| Crystal | Bandgap (eV) |
|---|---|
| CaNi3 | 0 |
| dimagnesium nickel tetrahydride (Mg2NiH4) | 1.68 |
| UNi2Si2 | 0 |
| ZrNi2Sn | 0 |
| Y2Ni7 | 0 |
| NbNi2Al | 0 |
| ThNi2B2C | 0 |
| Ni3Sn4 | 0 |
| nickel hexathiohypodiphosphate (NiPS3) | 1.6 |
| LaNi12B6 | 0 |